Energy gap
- CeIr2Si2: 0 eV
- Y5Si3: 0 eV
- Ce5Si3: 0 eV
- K3Ta3Si2O13: 4.1 eV
- NbRuSi: 0 eV
- SiP: 1.71 eV
- CeMo2Si2C: 0 eV
- U2Co3Si5: 0 eV
- SiB3: 2.0 eV
- UNi2Si2: 0 eV